{"formula": "Ni2GeO4 (Fd-3m, powder, 1.5 K): Ordered moment per Ni on the kagome (111) planes (three of every four Ni) at 1.5 K, in the k = (1/2,1/2,1/2) antiferromagnet whose spins are parallel within a plane and reverse from one kagome plane to the next", "source": "measured", "value [muB]": 2.29}